Another example is CsCa₂Nb₃O₁₀, with a bandgap of 3.65 eV.

CaMg₂AlN₃ possesses a bandgap of 3.54 eV.